formula, source, unit cell
KPrO2 (R-3m), experimental, "a = 3.64 Å, c = 18.65 Å"